Cr is a metal ($E_g$ = 0 eV).

The band gap of LaCrO3 is around 3.21 eV.

CrBr3 possesses a band gap of 1.48 eV.

CrAg(PS3)2's band gap is approximately 1.32 eV.